What is the band gap of CsAgCl2? It is 4.17 eV.

FeOCl is known to have a band gap of 1.9 eV.

ThNCl is a wide-gap material whose band gap is 3.79 eV.

The accepted value for the band gap of CdCl2 is approximately 6.4 eV.

Cd3PCl3 has a wider band gap (2.7 eV) than Y2Cl3 (1.14 eV).